What is the energy gap of ZFO (ZnFe2O4)? It is 1.9 eV. Consider strontium iron niobate (Sr2FeNbO6), which has an energy gap of 2.06 eV. Neodymium orthoferrite (NdFeO3) ($E_g$ = 2.06 eV) is a semiconductor. For YFO, $E_g$ = 2.6 eV. SmFe4P12 is a metal ($E_g$ = 0 eV). For LuFe2O4, $E_g$ = 0.5 eV.